BiTeBr possesses a bandgap of 0.62 eV.

Pb₂BO₃Br has a 3.33 eV bandgap.

The accepted value for the bandgap of K₂PdBr₄ is 1.82 eV.

Take the bandgap of AgBr0.75I0.25 to be around 2.45 eV.